uranium(VI) oxide
Band gap: 2.3 eV

Cd12Ge17B8O58
Band gap: 4.27 eV

Ca3GeO
Band gap: 0.8 eV

CsPbCO3F
Band gap: 4.15 eV